Experimental results

Q: What Debye temperature has been measured for Eu2ZnSb2 (P63/mmc, ceramic, 97% dense, hexagonal, Zn site half occupied, elastic)?
A: 200 K.

Task: give the experimental result for Fe2Ni (Fm-3m, elastic, 298 K).
Answer: Debye temperature 372.7 K

Task: give the experimental result for Zr5Al4 (P63/mcm, ceramic, hexagonal Ti5Ga4-type, calorimetric).
Answer: Debye temperature 347 K

Task: give the experimental result for Nb0.58Mo0.42 (Im-3m, calorimetric).
Answer: Debye temperature 340 K

Task: give the experimental result for SrRh2 (Fd-3m, ceramic, cubic Laves phase C15 (MgCu2 type), calorimetric).
Answer: Debye temperature 250 K

Q: What Debye temperature has been measured for CaO (Fm-3m, elastic)?
A: 648 K.

Q: What Debye temperature has been measured for Ta0.7V0.3 (Im-3m, calorimetric)?
A: 256 K.

Q: What Debye temperature has been measured for Re0.4Mo0.6 (Im-3m, calorimetric)?
A: 341.8 K.

Q: What Debye temperature has been measured for Fe (Im-3m, elastic)?
A: 464 K.

Q: What Debye temperature has been measured for YPd2Sn (Fm-3m, calorimetric)?
A: 165 K.

Task: give the experimental result for SrMn2As2 (P-3m1, trigonal CaAl2Si2-type, calorimetric).
Answer: Debye temperature 303 K

Q: What Debye temperature has been measured for TeO2 (P43212, elastic)?
A: 235 K.